Experimental results

As measured, MnSb (P63/mmc, film) is found to have a unit cell of a = 4.115 Å, c = 5.769 Å.
NdC6N9 (Cmcm) was studied experimentally, and its unit cell equals a = 7.878 Å, b = 11.446 Å, c = 10.155 Å, 14.31 Å³ per atom.
H28C12N2O9 (C2/c, 100 K) was studied experimentally, and its unit cell equals 8.47 Å³ per atom.
As measured, AlN (P63mc, film) is found to have a unit cell of c = 4.99 Å.
As measured, Ba2DySbO6 (Fm-3m, powder) is found to have a unit cell of a = 8.425 Å.
As measured, Al2Ge2O7 (C2/c) is found to have a unit cell of 11.39 Å³ per atom.
VAl(TeO4)2 (P21/c, 298 K) was studied experimentally, and its unit cell equals a = 7.935 Å.
GaH12C4NCl4 (Pbcm, 249 K) was studied experimentally, and its unit cell equals a = 6.404 Å, b = 12.874 Å, c = 14.174 Å, 13.28 Å³ per atom.